KCaF3 is characterized by a band gap of 10.86 eV.

It takes 2.08 eV to lift an electron across the band gap of CeSF.

Consider LaFS0.11Se0.89, which has a band gap of about 2.23 eV.

YOF has a wider band gap (7.2 eV) than K2SbF2Cl3 (4.01 eV).

Consider Sr2TiO3F2, which has a band gap of 3.36 eV.